The band gap of Fe₂GeS₄ is 1.36 eV.

Li₃Ge₃Se₆ has a 2.08 eV band gap.

The conduction band of Li₂HgGeSe₄ lies 2.27 eV above its valence band.

What is the band gap of Li₂Ga₂GeS₆? It is approximately 3.51 eV.

CePt₄Ge₁₂ has no band gap: it is a metal.

Cu₂GeS₃ is a semiconductor with a band gap of approximately 1.59 eV.

For SrIr₄In₂Ge₄, E_g = 0.25 eV.

Hf₂Ge is a metal (E_g = 0 eV).

Take the band gap of Na₈Sn₂(Ge₂S₆)₂ to be approximately 2.06 eV.

Ge₃Bi₂Te₆ has a 0.24 eV band gap.